[measured] Mn2AlB2 (Cmmm, powder, 2 K): Saturation magnetization at 2 K, averaged per Mn or Fe atom, with 70% of the Mn in Mn2AlB2 replaced by Fe: value = 0.7 muB per metal atom